Table 3. Band gap of some solids
Material	Eg (eV)
Cu0.645Ga0.615Ge0.38S2	2.28
Cu2CdGeS0.8Se3.2	1.45